| Compound | Band gap (eV) |
|---|---|
| NaInS0.5Se1.5 | 2.48 |
| NaBiMo1.5W0.5O8 | 3.13 |
| Na2IrO3 | 0.42 |
| NaBrO3 | 4.85 |
| Na3VS4 | 2.1 |
| NaGe3P3 | 2.06 |
| Hg2Na | 0 |
| NaSc(SeO3)2 | 5.5 |
| Na2SrSiS4 | 3.87 |
| Na2Te3Mo3O16 | 2.95 |